The valence and conduction bands of CuSbPbS1.5Se1.5 are separated by approximately 1.06 eV. The valence and conduction bands of CuGaS1.5Se0.5 are separated by about 2.29 eV. It takes 1.7 eV to lift an electron across the energy gap of antimony selenoiodide. MnSb₂Se₄ has an energy gap of about 0.31 eV.